The gap is 3.89 eV for CsCu₂Br₃, 4.75 eV for CsCdCl₃, 1.6 eV for Cs₂PdBr₆ and 2.42 eV for CsSnBrCl₂.